Consider Li₃N, which has a band gap of 2.2 eV.

C₂₂H₁₈NPCuI is a semiconductor. Its band gap is 2.3 eV.

KTaN₂ has a band gap of 2.5 eV.

For FeC₂(SN)₂, $E_g$ = 3.2 eV.

Another example is Li0.95Zn0.05Ge1.95Ga0.05N3, with a band gap of 3.81 eV.

Mg₃N₂ is known to have a band gap of 2.8 eV.